What is the band gap of LuPd2Si2? It has none, as it is a metal. Ir4Lu5Si10 is a metal ($E_g$ = 0 eV). What is the band gap of B2LuOs? It has none, as it is a metal. How wide is the band gap in Lu0.5Yb0.5VO4? It's 3.66 eV. Ge10Lu5Rh4 is a metallic conductor, and has no band gap. Lutetium(III) nitride and ZnLu2S4 have band gaps of 1.6 and 3.7 eV, respectively. LiNb0.94Ta0.06O3 is characterized by a band gap of approximately 3.87 eV. Li2SrTa2O7 possesses a band gap of 3.9 eV. LiEuPSe4 is characterized by a band gap of 2.0 eV.